Table 5. Band gap of some solids
Material	E_g (eV)
Na2MnGe2Se6	1.93
Bi4Ge3O12	4.1
PbGa2GeS6	2.37
Sr3Ge2O4Se3	2.96
Mg2Ge	0.54
Sr3GeOSe4	3.52